Table 7. Band gap of some solids
Material	Eg (eV)
CaSnN2	2.3
Sr3.00N0.97O0.050Bi1.060	0.89
Mo2N	0
Ni(CN)2	2.0
C2H8CdI2N4S2	3.83
YTaN2O	2.1
Cs2NaYI6	3.65
NaAl(MoO4)2	4.5
Na2W4O13	3.1
NaIn0.9Fe0.1O2	2.8